| Material | E_g (eV) |
|---|---|
| TbMn2O5 | 1.4 |
| BaZrO3 | 5.3 |